Laboratory data

formula, source, unit cell
Pr4CoMg (F-43m), lab-measured, a = 13.995 Å
SrMo0.95Co0.05O4 (I41/a), lab-measured, "a = 5.379 Å, c = 12.032 Å"
UPb3O6 (Pnma), lab-measured, "a = 13.71 Å, b = 8.21 Å, c = 12.36 Å, 17.39 Å³ per atom"
"CdHC2O3 (Pbca, 291 K)", lab-measured, "a = 5.815 Å, b = 15.833 Å, c = 6.896 Å, 11.34 Å³ per atom"